Table 3. Bandgap of some solids
Material	$E_g$ (eV)
Ta2AlC	0
Rb2PdC2	2.77